Measured properties

Q: What linear thermal expansion coefficient has been measured for In (I4/mmm, 293 K)?
A: 32 10⁻⁶/K.

Task: give the experimental result for Nd0.01Yb0.99VO4 (I41/amd, in the basal plane, 295 K).
Answer: linear thermal expansion coefficient 2.5 10⁻⁶/K

Q: What linear thermal expansion coefficient has been measured for Te (P3221, in the basal plane, 293 K)?
A: 30 10⁻⁶/K.

Task: give the experimental result for SrWO4 (I41/a, along c, 303 K).
Answer: linear thermal expansion coefficient 13 10⁻⁶/K

Task: give the experimental result for KNaNb2O6 (Amm2, 95.5% dense, 303 to 468 K).
Answer: linear thermal expansion coefficient 3 10⁻⁶/K

Task: give the experimental result for Cr (Im-3m, 298 K).
Answer: linear thermal expansion coefficient 4.9 10⁻⁶/K

Task: give the experimental result for Sb (R-3m, 293 K).
Answer: linear thermal expansion coefficient 11 10⁻⁶/K

Q: What linear thermal expansion coefficient has been measured for Zr4CoNi (I4/mcm, 303 to 573 K)?
A: 11 10⁻⁶/K.

Task: give the experimental result for CoH2SO5 (C2/c, along a, 293 K).
Answer: linear thermal expansion coefficient 43 10⁻⁶/K

Task: give the experimental result for Zr2Ni (I4/mcm, powder, along c, 303 to 573 K).
Answer: linear thermal expansion coefficient 17 10⁻⁶/K

Task: give the experimental result for BaBPO5 (P3221, along c, 323 to 573 K).
Answer: linear thermal expansion coefficient 7.8 10⁻⁶/K

Task: give the experimental result for Mo0.9905W0.0095 (Im-3m, 298 to 373 K).
Answer: linear thermal expansion coefficient 4.9 10⁻⁶/K

Task: give the experimental result for GaCuS2 (I-42d, 295 K).
Answer: linear thermal expansion coefficient 8.8 10⁻⁶/K

Task: give the experimental result for HgTe (F-43m, 300 K).
Answer: linear thermal expansion coefficient 4.7 10⁻⁶/K

Task: give the experimental result for LiF (Fm-3m, powder, 303 K).
Answer: linear thermal expansion coefficient 34 10⁻⁶/K

Q: What linear thermal expansion coefficient has been measured for Ge3Pb5O11 (P3, along c, 295 to 450 K)?
A: 7.8 10⁻⁶/K.

Task: give the experimental result for Co0.6Ni0.4Zr2 (I4/mcm, along c, 303 to 573 K).
Answer: linear thermal expansion coefficient -1 10⁻⁶/K

Q: What linear thermal expansion coefficient has been measured for Ta (Im-3m, 300 K)?
A: 6.5 10⁻⁶/K.

Task: give the experimental result for MgSiO3 (Pnma, 298 to 381 K).
Answer: linear thermal expansion coefficient 7.3 10⁻⁶/K

Task: give the experimental result for TiC (Fm-3m, powder, 298 to 1273 K).
Answer: linear thermal expansion coefficient 8 10⁻⁶/K

Q: What linear thermal expansion coefficient has been measured for AuSn4 (Ccce, along c, 298 K)?
A: 23 10⁻⁶/K.

Q: What linear thermal expansion coefficient has been measured for V2O3 (R-3c, along c, 295 K)?
A: -8.6 10⁻⁶/K.